PrMnO3's band gap is about 1.0 eV.

Li3CaMnN3's band gap is 1.19 eV.